Take the forbidden gap of LaTaON2 to be 2.0 eV. With a forbidden gap of approximately 2.91 eV, C20H6F12N2S2 is a semiconductor.